Values from experiment

ScAuSn (F-43m): Mean sound velocity (long-wavelength acoustic phonons) of unsubstituted ScAuSn, the x = 0 reference of Sc1-xLuxAuSn; it falls to 2191 m/s at x = 0.5 and 2217 m/s at x = 1 | lab-measured | value 2906 m/s